{"formula": "CoSi (P213): EXAFS Debye-Waller factor (mean-square spread of the distance, thermal plus static) of the nearest Co-Co pair at room temperature with 15% of the Si in CoSi replaced by Ge; absolute value, +/-0.2, up from 3.2 in pure CoSi", "source": "lab-measured", "value [1e-3 A^2]": 4.4}